Consider silver antimony sulfide (AgSbS2), which has a band gap of about 1.72 eV.

How wide is the band gap in Cs2CdGe3S8? It's around 3.38 eV.

TaPbS2 has a band gap of 0 eV. It is a metal.

Take the band gap of BiAgOS to be approximately 1.5 eV.